Going from AuTeI to Cd0.877Zn0.123Te, the band gap rises from 0.9 eV to 1.58 eV. The accepted value for the band gap of CuTe₂Cl is approximately 1.2 eV. For GaSe0.7Te0.3, $E_g$ = 1.79 eV. Another example is Ga₂SeTe₂, with a band gap of 1.27 eV. Tl₂GeTe₅ possesses a band gap of approximately 0.17 eV. GaSe0.32Te0.68 is a semiconductor whose band gap is approximately 1.77 eV. $E_g$(tritellurium dichloride (Te₃Cl₂)) = 1.52 eV. With a band gap of 1.34 eV, LiCu₃TiTe₄ is a semiconductor. MgZn₃Te₄ is known to have a band gap of approximately 2.4 eV.